PrFe4As12
Forbidden gap: 0 eV

Tl2Au4S3
Forbidden gap: 1.63 eV

NaAu(IO3)4
Forbidden gap: 2.6 eV

Rb3AuP2Se8
Forbidden gap: 2.22 eV

gold diantimonide (AuSb2)
Forbidden gap: 0 eV

SrAuSi3
Forbidden gap: 0 eV